Consider Ga1.2In0.8O3, which has a band gap of 3.82 eV. InAs0.66P0.34 has a 0.7 eV band gap. CaPtIn2 has no band gap: it is a metal. How wide is the band gap in In2O3? It's about 2.8 eV. Sr2TaInO6 has a band gap of about 3.84 eV. What is the band gap of In2Au? It has none, as it is a metal. The accepted value for the band gap of Cu0.8Ag0.2In5S8 is about 1.34 eV. Another example is AgInS2 (chalcopyrite), with a band gap of around 1.9 eV. YInO3 is known to have a band gap of 3.8 eV. Ba3Sc1.5In0.5O5Cu2S2 is a semiconductor. Its band gap is around 2.8 eV.